Table 7. Band gap of some solids
Material	E_g (eV)
LaPd2Sb2	0
LaSbSe2O	1.0
Sr2Sb2S3O2	2.44
Dy4GaSbS9	2.58
TmNiSb	0.26
Yb(MnSb)2	0.4
Sb1.97Cr0.03Te3	0.17
SiSbTe3	0.6
EuAuSb	0
Cs3Sb0.96Bi1.04Cl9	2.83